| Compound | Band gap (eV) |
|---|---|
| PuPt₃ | 0 |
| Rb₂Cd(SeO₃)₂ | 4.75 |